Band gap
- CaSiN2 (orthorhombic): 4.16 eV
- Mg0.457Mn0.543SiN2: 3.6 eV
- tricalcium dinitride: 1.55 eV
- Ba3Si6O12N2: 5.25 eV
- Y3Si5N9O: 4.0 eV
- SrLiAl3N4: 4.7 eV
- strontium niobium oxynitride (SrNbO2N): 1.8 eV
- zinc cyanamide: 4.32 eV
- YTaN2O: 2.1 eV
- Sr3.00N0.97O0.050Bi1.060: 0.89 eV